Band gap
- NaFe(WO4)2: 2.3 eV
- Pr3WO6Cl3: 3.34 eV
- W5SiB2: 0 eV
- Zn3WN4: 4.0 eV
- Sr2NiWO6: 3.17 eV
- CsLi0.2W1.8O6: 3.5 eV